With an energy gap of 2.0 eV, CuNbO3 (monoclinic) is a semiconductor. Cu3Sn has an energy gap of 0 eV. It is a metal. Consider CuGa0.95In0.05S2, which has an energy gap of 2.41 eV. Take the energy gap of Sr2GaO3CuSe to be approximately 1.86 eV.